CuGaSe₂ exhibits a bandgap of 1.68 eV. EuErCuS₃ is characterized by a bandgap of 1.93 eV.